Re₂Y
Band gap: 0 eV

ReBe₂₂
Band gap: 0 eV

Al₆Re
Band gap: 0 eV

NbReSi
Band gap: 0 eV

Re₂₄Sc₅
Band gap: 0 eV

rhenium trioxide (ReO₃)
Band gap: 0 eV

Re₂B
Band gap: 0 eV

rhenium disilicide
Band gap: 0.13 eV

rhenium (Re)
Band gap: 0 eV

LaRhSi₂
Band gap: 0 eV